Ag5Pb2O6
Band gap: 0 eV

NaRhO2
Band gap: 1.8 eV

Bi12GeO20
Band gap: 3.25 eV

Bi2TeO5
Band gap: 3.21 eV